For CaRh2, the band gap is zero.

Calcium boride has a 1.0 eV band gap.

Dicalcium diphosphate (Ca2P2O7) has a wider band gap (8.3 eV) than calcium titanium trioxide (CaTiO3) (3.5 eV).

How wide is the band gap in Ca(ZnSb)2? It's 0.26 eV.

What is the band gap of ScCuCa0.01O2? It is 3.91 eV.

Sr2CaTeO6 is a wide-gap material whose band gap is around 3.75 eV.

CaIrSi3 is a metal ($E_g$ = 0 eV).

Calcium tantalum oxynitride is known to have a band gap of 2.4 eV.

With a band gap of 1.4 eV, Ca3Cu2O4Cl2 is a semiconductor.